Table 4. Gap of some solids
Material	E_g (eV)
CdGeP2	1.8
Ni3P	0
FePSe3	1.3
PrFe4P12	0
EuMn2P2	0.68
B6P	3.3